| Material | Band gap (eV) |
|---|---|
| PbVO3Cl | 2.25 |
| PbTa2V2O11 | 2.24 |
| PbBi2Te4 | 0.2 |
| elemental lead | 0 |
| PbSnS2 | 1.05 |
| lead monoselenide (PbSe) | 0.27 |